Band gap
- PbGa4S7: 3.08 eV
- trilead tetraoxide (Pb3O4): 2.14 eV
- PbTa2V2O11: 2.24 eV
- Pb0.94Ge0.06Se: 0.28 eV